Consider Zn0.76Ga0.24N0.24O0.76, which has an energy gap of around 2.83 eV.

Consider C14H14N2O2, which has an energy gap of around 2.5 eV.

Zn2PN3 is a wide-gap material with an energy gap of around 3.7 eV.

For thorium nitride chloride, Eg = 3.79 eV.

The energy gap in Sr3SbN amounts to 1.15 eV.

For BaSi2O2N2, the energy gap is approximately 6.6 eV.

SrMg3SiN4 is a wide-gap material. Its energy gap is 3.9 eV.

Zinc nitride fluoride (Zn2NF) is a semiconductor whose energy gap is 2.8 eV.

With an energy gap of around 3.14 eV, sodium nitrite is a wide-gap material.

Lithium gallium nitride is characterized by an energy gap of around 4.15 eV.